CePt₂Si₂ is metallic, so its band gap is 0 eV.

The band gap of FeSi₂ is 0.85 eV.

Pr₅Si₃ is metallic, so its band gap is 0 eV.

Ba0.35Sr0.65Si2 and SiSe₂ have band gaps of 1.15 and 2.4 eV, respectively.

The band gap of Ir₄Sc₅Si₁₀ is 0 eV, as it is metallic.

SmPt₃Si is a metal (Eg = 0 eV).

What is the band gap of Sc₅Si₃? It has none, as it is a metal.

It takes about 1.47 eV to lift an electron across the band gap of Cu2.03Zn1.04Ge0.66Si0.31Se4.

Another example is SrSiN₂, with a band gap of approximately 4.2 eV.